With a band gap of about 1.65 eV, ThSeO is a semiconductor. ThBe₁₃ is a metal (Eg = 0 eV). Ir₃Th₇ has a band gap of 0 eV. It is a metal. For AgTh₂, the band gap is zero. The band gap of ThTeO is about 1.45 eV. ThNi₂B₂C has a band gap of 0 eV. It is a metal. ThNi₂Al₃ is a metallic conductor, and has no band gap. Ru₂Th has a band gap of 0 eV. It is a metal. The conduction band of Th₃As₄ lies approximately 0.43 eV above its valence band. The band gap of Ni₃Th₇ is 0 eV, as it is metallic.